Table 3. Band gap of some solids
Material	$E_g$ (eV)
In4Te3	0.48
CuTlTe2	0.9
CsAgTeS3	2.4
Hg2GeTe4	0.4